| Material | Gap (eV) |
|---|---|
| YVO3 | 1.7 |
| titanium oxydifluoride (TiOF2) | 2.97 |
| trilithium tantalate | 4.65 |
| BaNb2P2O11 | 3.55 |
| lanthanum orthotellurate (La2TeO6) | 4.3 |
| silver orthomolybdate (Ag2MoO4) | 3.38 |
| C5H6ClN3O2 | 2.87 |
| strontium aluminate (SrAl2O4) | 6.5 |
| Ba3ScInO5Cu2S2 | 2.41 |
| In(PO3)3 | 5.6 |